The valence and conduction bands of SrLaCuS₃ are separated by around 1.86 eV.

The band gap in La₂Te₃ amounts to approximately 1.4 eV.